Co3In2S2 has no band gap: it is a metal.

AgIn5Se8 is a semiconductor. Its band gap is approximately 1.1 eV.